ZnBaOS is known to have a bandgap of about 3.9 eV. It takes 1.15 eV to lift an electron across the bandgap of Ba0.35Sr0.65Si2. Barium nickel tungstate is a wide-gap material. Its bandgap is approximately 3.2 eV. The accepted value for the bandgap of Ba₂Mg(BO₂)₆ is 6.97 eV.